Consider ferric oxide (Fe2O3), which has a band gap of approximately 2.2 eV.

Ba2FeBiS5 (Eg = 1.28 eV) is a semiconductor.

For Lu0.5Sc0.5FeO3, the band gap is 1.75 eV.

For strontium iron molybdenum oxide, the band gap is zero.